The accepted value for the forbidden gap of Li4P2S6 is 3.74 eV. How wide is the forbidden gap in S? It's 2.6 eV. SnS's forbidden gap is 1.08 eV. The forbidden gap of Lu2S3 is 3.18 eV.